FeGe is metallic, so its forbidden gap is 0 eV. GeFe2O4's forbidden gap is about 2.3 eV. The forbidden gap of LaFe0.5Mo0.5O3 is 2.03 eV. The accepted value for the forbidden gap of GdFeO3 is around 2.21 eV. Fe has a forbidden gap of 0 eV. It is a metal. Cs2FeAgCl6 possesses a forbidden gap of 1.55 eV.